terbium dioxide (TbO₂)
Bandgap: 2.0 eV

Sr₂GaO₃CuS
Bandgap: 2.43 eV